| Material | Eg (eV) |
|---|---|
| Pb₂VO₂(SeO₃)₂Cl | 2.41 |
| Pb₂NbO₂(SeO₃)₂Cl | 3.67 |
| Cs2SnI0.43Cl5.57 | 3.32 |
| Rb₂ZrCl₄Br₂ | 3.78 |
| PbCl₂ | 4.88 |
| C₅H₆ClN₃O₂ | 2.87 |
| Co₃In₂S₂ | 0 |
| CoCl₂ | 3.35 |
| Pd0.5Co0.5 | 0 |
| Co₃Si | 0 |